{"formula": "SnSe0.6Te0.4 (Pnma, 295 K)", "source": "measured", "heat capacity [J/(mol K)]": 47.76}
{"formula": "USb2 (P4/nmm, 298.15 K)", "source": "measured", "heat capacity [J/(mol K)]": 80.16}
{"formula": "Fe3Se4 (C2/m, 298.15 K)", "source": "measured", "heat capacity [J/(mol K)]": 220.1}
{"formula": "NaCl (Fm-3m, 300 K)", "source": "measured", "heat capacity [J/(mol K)]": 50.54}
{"formula": "EuMg2Sb2 (P-3m1, trigonal CaAl2Si2-type, 300 K)", "source": "measured", "heat capacity [J/(mol K)]": 118}
{"formula": "MgF2 (P42/mnm, 298.15 K)", "source": "measured", "heat capacity [J/(mol K)]": 61.59}
{"formula": "Tm2Ge2O7 (P41212, polycrystal, 298 K)", "source": "measured", "heat capacity [J/(mol K)]": 235.1}
{"formula": "Ni (Fm-3m, 298.15 K)", "source": "measured", "heat capacity [J/(mol K)]": 26.1}
{"formula": "Sm (R-3m, 298.15 K)", "source": "measured", "heat capacity [J/(mol K)]": 29.5}
{"formula": "FeGe (P213, cubic B20, 298 K)", "source": "measured", "heat capacity [J/(mol K)]": 51.7}
{"formula": "LaNb0.9Sb0.1O4 (C2/c, 298 K)", "source": "measured", "heat capacity [J/(mol K)]": 120}
{"formula": "Nb0.75Sb0.25 (Pm-3n, 300 K)", "source": "measured", "heat capacity [J/(mol K)]": 24.45}